Reported measurements

TePb (Fm-3m): Slope dEg/dx of the band gap of Pb1-xSnxTe with the fraction x of Pb replaced by Sn, on the Pb-rich side, from an empirical fit to measured low-temperature gaps; negative means that Sn narrows the gap (by 5.35 meV for each 1% of Pb replaced) | measured | value -535 meV per unit Sn fraction x